Table 6. Band gap of some solids
Material	E_g (eV)
nickelous oxide	3.85
Li2SrTa2O7	3.9